formula, source, magnetic order
"C2NiTb (Amm2, of the Tb moments, at low temperature, for Tb)", experimental, antiferromagnetic
"CuMoO4 (P-1, doubling the 9.7 Å axis, at 0.4 K, by neutron diffraction, on a polycrystal)", experimental, antiferromagnetic